Experimental results

Q: What unit cell has been measured for NaVH7C5N3O4 (P21/c, 100 K)?
A: 9.84 Å³ per atom.

Task: give the experimental result for YPtSb (F-43m, powder).
Answer: unit cell a = 6.532 Å

Q: What unit cell has been measured for KNbF6 (P-4c2)?
A: a = 5.18 Å, c = 10.05 Å.

Task: give the experimental result for Ti2.115Ni2Sn0.885 (P42/mnm).
Answer: unit cell a = 6.814 Å, c = 6.423 Å

Q: What unit cell has been measured for CeSi2Ru2 (I4/mmm)?
A: a = 4.185 Å, c = 9.794 Å, 17.15 Å³ per atom.

Task: give the experimental result for SrLaFeO4 (I4/mmm, 10 K).
Answer: unit cell a = 3.871 Å, c = 12.684 Å

Task: give the experimental result for CeAl20Cr2 (Fd-3m, 298 K).
Answer: unit cell a = 14.491 Å, 16.54 Å³ per atom

Task: give the experimental result for LaRuAsO (P4/nmm).
Answer: unit cell a = 4.119 Å

Q: What unit cell has been measured for ScZn2 (P63/mmc)?
A: a = 5.251 Å, c = 8.477 Å.

Q: What unit cell has been measured for BaPdGe3 (I4mm)?
A: a = 4.551 Å.

Task: give the experimental result for YGa1.26Si0.74 (I41/amd, 120 K).
Answer: unit cell c = 14.255 Å

Task: give the experimental result for Ba4NaB10ClO18F2 (P21/c, 296 K).
Answer: unit cell 12.23 Å³ per atom